Laboratory data

## Sr5Ti4O13 (I4/mmm, film, 50 nm)
Experimental results
unit cell: c = 35.87 Å

## Y2BeO4 (Pnma)
Experimental results
unit cell: a = 10.4 Å, b = 3.531 Å, c = 9.899 Å, 12.98 Å³ per atom

## LiCdP (F-43m, powder)
Experimental results
unit cell: a = 6.089 Å

## LiHo3Ge2O8F2 (C2/c)
Experimental results
unit cell: 12.19 Å³ per atom

## Mg2Sn0.95Ge0.05O4 (Fd-3m)
Experimental results
unit cell: a = 8.633 Å

## LaVO4 (P21/c, powder, monoclinic (monazite type), P21/n setting)
Experimental results
unit cell: b = 7.281 Å, c = 6.722 Å

## IrTe2 (P-3m1, 300 K)
Experimental results
unit cell: a = 3.94 Å, c = 5.406 Å

## AlNi3 (Pm-3m)
Experimental results
unit cell: a = 3.57 Å